Some typical values of the band gap are 8.1 eV for aluminium orthophosphate (AlPO4), 4.95 eV for samarium orthoniobate, 2.4 eV for cerium sesquioxide, 4.28 eV for Ba2InO3F, 2.15 eV for LiVCuO4, 7.1 eV for gallium phosphate (GaPO4), 2.62 eV for Bi0.6Dy0.4VO4, 2.3 eV for cadmium ferrite, 4.35 eV for Si3(BiO3)4 and 2.5 eV for disilver carbonate (Ag2CO3).